LaS3Y
Band gap: 2.0 eV

HgSb4S8
Band gap: 1.68 eV

Sr18Ge9O5S31
Band gap: 3.61 eV

InGaS3
Band gap: 2.73 eV

holmium(III) sulfide
Band gap: 2.58 eV

diyttrium dioxide sulfide
Band gap: 4.7 eV

AgZnPS4
Band gap: 2.76 eV

Sr2Sb2S3O2
Band gap: 2.44 eV

copper aluminum sulfide (CuAlS2)
Band gap: 3.5 eV

LiLaSiS4
Band gap: 3.71 eV